What is the bandgap of samarium sesquitelluride (Sm2Te3)? It is 0.7 eV. For AuTeI, the bandgap is approximately 0.9 eV. Te2P2O9 is known to have a bandgap of around 4.3 eV. Cd3In2Te6 has a 1.16 eV bandgap. For lead telluride (PbTe), $E_g$ = 0.31 eV. The conduction band of Cd0.2945Hg0.7055Te lies 0.22 eV above its valence band. AgTe exhibits a bandgap of about 0.73 eV. With a bandgap of 0.96 eV, silver indium ditelluride (AgInTe2) is a semiconductor. What is the bandgap of lanthanum(III) telluride (La2Te3)? It is about 1.4 eV. PbBi2Te4 has a bandgap of 0.2 eV.